formula, source, elastic constant C33 [GPa]
"TiO2 (P42/mnm, 300 K)", measured, 484
"Ge3Pb5O11 (P3, 298 K)", measured, 93
VSi2 (P6422), measured, 422.3
"La2CuO4 (Cmce, orthorhombic)", measured, 173
"Mg0.98Mn0.02O2H2 (P-3m1, brucite, trigonal, 300 K)", measured, 49.5
"TaSi2 (P6422, at room temperature, by resonant ultrasound spectroscopy)", measured, 476.7
"NaNO3 (R-3c, by ultrasonic pulse echo, on a single crystal)", measured, 32.8
TiSe2 (P-3m1), measured, 39
ZnS (P63mc), measured, 138
Mg0.982Mn0.018O2H2 (P-3m1), measured, 49.7
"Bi2Fe4O9 (Pbam, 295 K)", measured, 183.7
GaPO4 (P3121), measured, 102.1
"LiNbO3 (R3c, 296 K)", measured, 234.6
MnAs (P63/mmc), measured, 119
Al2SiO4.58F1.42H0.58 (Pnma), measured, 286
MoSi2 (I4/mmm), measured, 514.5
BaSO4 (Pnma), measured, 110.6